The bandgap in ZnEuGeS4 amounts to approximately 2.26 eV.

MgZn5 is a metallic conductor, and has no bandgap.

Consider Cd0.908Zn0.092Te, which has a bandgap of 1.56 eV.

ZnLu2S4 exhibits a bandgap of 3.7 eV.